| Crystal | Band-gap energy (eV) |
|---|---|
| NiPtSi | 0 |
| YbNi4P2 | 0 |
| SrNiSn3 | 0 |
| NiNb2O6 | 2.2 |